Experimental results

composition & method & unit cell \\
\hline
Li2CdGeS4 (Pmn21, 296 K) & experiment & a = 7.737 Å, b = 6.85 Å, c = 6.369 Å, 21.10 Å³ per atom \\
Na2CuSi4O10 (P-1) & experiment & 12.58 Å³ per atom \\
Cs2GeF6 (Fm-3m, powder, 299 K) & experiment & a = 9.021 Å \\
Cs3NiO2 (P42/mnm, powder, 298 K) & experiment & a = 6.434 Å, c = 8.084 Å \\
CeRuPO (P4/nmm, powder, tetragonal ZrCuSiAs type) & experiment & a = 4.027 Å \\
TbIO (P4/nmm) & experiment & a = 3.948 Å, c = 9.181 Å \\
Y8H15C3ClO25 (P63, 296 K) & experiment & a = 9.509 Å, c = 14.673 Å, 11.05 Å³ per atom \\
Au0.15Pd0.85Te2 (P-3m1) & experiment & a = 4.056 Å, c = 5.142 Å \\
La0.75Y0.25TaO2N (Imma, orthorhombic perovskite, Imma setting) & experiment & a = 5.699 Å, b = 8.085 Å, c = 5.69 Å \\
Dy2S2O (P21/c) & experiment & 19.29 Å³ per atom \\
Nb3Pt (Pm-3n) & experiment & a = 5.139 Å, 16.96 Å³ per atom \\
Mg2Ge (Fm-3m, powder, 295 K) & experiment & a = 6.394 Å \\